ThTeO's bandgap is 1.45 eV.

For Li₂TiTeO₆, E_g = 3.67 eV.